Experiment gives GeBi4Te7 (P-3m1) a unit cell of a = 4.348 Å, c = 23.92 Å.